PuCoGa₅ has no bandgap: it is a metal.

Cobalt monoaluminide has no bandgap: it is a metal.

The bandgap of Ba₂CoWO₆ is about 2.46 eV.

Li₂CoSnS₄ is a semiconductor with a bandgap of 2.42 eV.

Ce₂CoIn₈ is a metallic conductor, and has no bandgap.

Cobalt diarsenide possesses a bandgap of about 0.35 eV.